When Ca2SiO4 (P21/c, powder, 298 K) is measured, the formation enthalpy is -2310 kJ/mol.
When K2GeF6 (P-3m1, at 298 K, by solution calorimetry) is measured, the formation enthalpy is -2600 kJ/mol.
When KClO3 (P21/m, at 298 K, from a table of recommended values) is measured, the formation enthalpy is -398 kJ/mol.
When AgI (P63mc, at 298 K, from a thermochemical table) is measured, the formation enthalpy is -62 kJ/mol.
Researchers measured PbSeO4 (P21/c, powder, 298 K) and found that its formation enthalpy is -622 kJ/mol.
When RuAl (Pm-3m) is measured, the formation enthalpy is -109 kJ/mol.
When Eu2O3 (Ia-3, powder, 298.15 K) is measured, the formation enthalpy is -1660 kJ/mol.
When Cs2CdCl4 (I4/mmm, powder, 298.1 K) is measured, the formation enthalpy is -1330 kJ/mol.
When Bi4Te5 (P-3m1, powder, 298 K) is measured, the formation enthalpy is -149 kJ/mol.
Researchers measured NiC2O4 (P21/c, powder) and found that its formation enthalpy is -855 kJ/mol.
When LaGa2 (P6/mmm, give or take 0.025, by direct synthesis calorimetry) is measured, the formation enthalpy is -208 kJ/mol.
When CdSe (P63mc, 298 K) is measured, the formation enthalpy is -140 kJ/mol.
When ZrN (Fm-3m, 298 K) is measured, the formation enthalpy is -365 kJ/mol.